Co3Th7 is a metal (Eg = 0 eV). For La2CoIrO6, Eg = 0.26 eV. For Ca3Co4Sn13, the band gap is zero. Co2GeO4 is characterized by a band gap of 3.16 eV. The band gap of CoS2 is 0 eV, as it is metallic. For SmCo9Si4, the band gap is zero.